Values from experiment

| compound | bulk modulus [GPa], measured |
|---|---|
| ZrB2 (P6/mmm, 300 K) | 240.1 |
| BaCN2 (I4/mcm, powder, tetragonal, 300 K) | 69 |